Table 2. Band gap of some solids
Material	Eg (eV)
Li₃VO₄	3.87
TbCrO₃	3.27
BaSi₂O₂N₂	6.6
NdZnAsO	1.9